Experiment gives SnP (Fm-3m) a superconducting temperature of 2.8 K.
Experiment gives V3Sn (Pm-3n) a superconducting temperature of 4.1 K.